| Crystal | Band gap (eV) |
|---|---|
| GaCuO2 (Pna21) | 1.47 |
| Cu2.03Zn1.04Ge0.66Si0.31Se4 | 1.47 |